The gap is 0 eV for ScRh2, 0 eV for EuRhIn, 0 eV for Cr3Rh, 0.3 eV for Al2Ru, 0 eV for CeRuSi3, 0 eV for La3Ru8B6, 0 eV for RuO2, 0.26 eV for RuSi, 0 eV for Ru2Zr and 0.42 eV for RuGa2.